formula, source, unit cell
Fe6W6C (Fd-3m), lab-measured, a = 10.93 Å
"NdCo9Si4 (I4/mcm, tetragonal derivative of NaZn13 type)", lab-measured, "a = 7.79 Å, c = 11.51 Å"
"Er4CdPt (F-43m, powder)", lab-measured, a = 13.47 Å
"C9H7BrN2O4 (P21, 296 K)", lab-measured, 11.4 Å³ per atom